Energy gap
- pentatitanium trisilicide (Ti5Si3): 0 eV
- titanium: 0 eV
- Bi0.5Na0.5TiO3: 3.3 eV
- tetratitanium heptaoxide (Ti4O7): 0.25 eV
- SrTi(PO4)2: 3.6 eV
- strontium titanium oxide (SrTiO3): 3.2 eV
- Gd2Ti2S2O5: 1.88 eV
- TlPb2Br0.5I4.5: 2.39 eV
- thallium monoiodide: 2.8 eV
- TlErP2Se6: 2.13 eV